GdRh₃B has no bandgap: it is a metal.

For ZrB₁₂, the bandgap is zero.